$E_g$(NbO2F) = 3.2 eV. It takes about 5.6 eV to lift an electron across the band gap of In(PO3)3. It takes 4.07 eV to lift an electron across the band gap of Ba3LaNb3O12. $E_g$(Bi12O15Cl6) = 2.54 eV.